ScCuCa0.05O2 has a 3.93 eV band gap. The accepted value for the band gap of Hg2Nb2O7 is about 1.8 eV. It takes around 2.95 eV to lift an electron across the band gap of Pb3Nb4O13. Take the band gap of Bi3O4Cl to be 2.8 eV. $E_g$(Sm4Se3O4) = 1.9 eV. For ScV0.2P0.8O4, the band gap is around 4.18 eV. YTiO3 is a semiconductor with a band gap of 1.0 eV. CeScO3 is a semiconductor. Its band gap is about 2.91 eV. Ge0.969Ga0.026Mo0.005O2 exhibits a band gap of 4.6 eV. Take the band gap of NiAl2O4 to be approximately 3.34 eV.